What is the bandgap of Pb3Ca? It has none, as it is a metal. TlPb2Br3I2 possesses a bandgap of about 2.53 eV. Eg(PbTe0.55Se0.35S0.1) = 0.32 eV. The valence and conduction bands of Pb5Sb8S17 are separated by approximately 1.5 eV. PbTe0.65Se0.35 is characterized by a bandgap of about 0.3 eV. Eg(CsPbBr2.7Cl0.3) = 2.36 eV. Take the bandgap of PbTe0.45Se0.35S0.2 to be 0.34 eV. Lead bismuth niobate exhibits a bandgap of around 2.88 eV. The conduction band of PbBi2Se4 lies approximately 0.32 eV above its valence band. Eg(Pb0.85Sn0.15Te) = 0.11 eV.